Nb3Se12I is a narrow-gap material. Its energy gap is 0.2 eV.

For CuTeI, Eg = 1.4 eV.

Co(IO3)2's energy gap is about 3.7 eV.

RbIO3 has a 4.0 eV energy gap.